Li₂NiSn₃S₈ is a semiconductor. Its band gap is around 1.35 eV.

What is the band gap of Nb₆Sn₅? It has none, as it is a metal.